Ca(FeAs)2 (I4/mmm): Critical Ru fraction x in Ca(Fe1-xRux)2As2 at which the low-temperature ground state switches, in a first-order change, from antiferromagnetic orthorhombic to collapsed tetragonal; Ru substitution shrinks the c axis | measured | value 0.023 Ru fraction x on the Fe site